Take the forbidden gap of Cu(OH)Cl to be 2.4 eV. NH4H2PO4 is known to have a forbidden gap of about 6.8 eV. The valence and conduction bands of YH3 are separated by 2.45 eV. The forbidden gap of AlH3 (3.72 eV) is narrower than that of C6H6 (8.0 eV). H2O has a 7.4 eV forbidden gap.